The valence and conduction bands of SrGe₂O₃S₂ are separated by approximately 3.73 eV.

The gap of SrSn(PO₄)₂ (3.76 eV) is narrower than that of Sr₂GaNbO₆ (3.8 eV).

What is the gap of SnBr₂? It is 3.4 eV.

Eg(Cu₄SnS₄) = 0.92 eV.

Ga₂Sn₂S₅ is a semiconductor. Its gap is 2.14 eV.

Sn2SbS1.8Se0.2I3 is a semiconductor whose gap is 1.6 eV.

YbNiSn is a metal, with no gap.

The gap of Na₈Sn₂(Ge₂S₆)₂ (2.06 eV) is narrower than that of Cs2SnCl5.77Br0.23 (4.63 eV).